The valence and conduction bands of K₃WO₃F₃ are separated by 4.3 eV. The forbidden gap in tungsten(IV) sulfide amounts to about 1.35 eV. Another example is tricalcium tungstate, with a forbidden gap of around 3.6 eV. The forbidden gap in NaBiMoWO₈ amounts to 3.24 eV. $E_g$(copper tungstate (CuWO₄)) = 2.3 eV. OsW₂ is metallic, so its forbidden gap is 0 eV.